V2Zn3O8
Band gap: 2.96 eV

CuAgZnSnS4
Band gap: 1.4 eV

EuZn2Sb2
Band gap: 0.45 eV

ZnS
Band gap: 3.67 eV